Bandgap
- YTiO3: 1.0 eV
- LiTa3(Bi2O7)2: 3.5 eV
- Cu2O: 2.1 eV
- Li2CuMo2O8: 1.54 eV
- Ca2Sb2O2S3: 2.36 eV
- Ni3V2O8: 2.29 eV
- BaY2NiO5: 2.3 eV
- KAl0.33Te1.67O6: 2.05 eV
- SnO: 0.7 eV
- LiNbO3: 4.0 eV